Pb2Ru2O6.5 has no bandgap: it is a metal.

The bandgap of Ag2PbSiS4 is around 1.87 eV.

The conduction band of PbTe0.6Se0.35S0.05 lies around 0.31 eV above its valence band.

The conduction band of Pb9As4S15 lies 1.6 eV above its valence band.